Al0.08In1.92Se3
Bandgap: 1.8 eV

Al0.28In1.72Se3
Bandgap: 2.0 eV